SrRbFe4As4 is a metal, with no band gap. SrTa2O6 (orthorhombic) has a wider band gap (4.4 eV) than Sr2ZnGe2OS6 (3.3 eV). The conduction band of KSrCO3F lies approximately 6.36 eV above its valence band.